Cs2WO1.3Cl4.7 has a 1.35 eV energy gap.

CsOs₂O₆ is a metal, with no energy gap.

With an energy gap of 1.88 eV, Cs₂PtBr₆ is a semiconductor.

For CsPbBr2.1Cl0.9, the energy gap is 2.47 eV.